Experimental results

CuBr (F-43m, 300 K) | experimental | heat capacity 55 J/(mol K)
AsI3 (R-3, 298.15 K) | experimental | heat capacity 106 J/(mol K)
KClO3 (P21/m, 298.15 K) | experimental | heat capacity 100 J/(mol K)
Bi2O3 (P21/c, 298.15 K) | experimental | heat capacity 113 J/(mol K)